CoGa2O4
Band gap: 3.55 eV

CoSn
Band gap: 0 eV

CoSn3
Band gap: 0 eV

CoSb2
Band gap: 0.17 eV

Sr2CoGe2S6O
Band gap: 2.77 eV

Co2Si
Band gap: 0 eV

YbGa5Co
Band gap: 0 eV

Co4Sc5Si10
Band gap: 0 eV

CoTe2
Band gap: 0 eV

CoAs2
Band gap: 0.35 eV